Task: give the experimental result for PrMnO3 (Pnma, powder, orthorhombic perovskite, 300 K).
Answer: bulk modulus 139 GPa